The band gap of BiCoO3 (1.7 eV) is narrower than that of SrNb2O6 (4.18 eV).

The accepted value for the band gap of BeAl2O4 is 9.0 eV.

Pb3O4 exhibits a band gap of 2.14 eV.

ZnMn2O4 is characterized by a band gap of 1.7 eV.

CrNbO4 is characterized by a band gap of approximately 2.39 eV.

How wide is the band gap in Bi12SiO20? It's around 3.25 eV.

The band gap of FeNb2O6 is 2.08 eV.

ZrO2 is an insulator whose band gap is 5.8 eV.

For Pr2O3, Eg = 3.8 eV.